Table 2. Band gap of some solids
Material	E_g (eV)
Na₈Pb₂(Ge₂S₆)₂	2.43
NaYbS₂	2.7
Na₆ZnS₄	3.47
sodium metaniobate (NaNbO₃)	3.4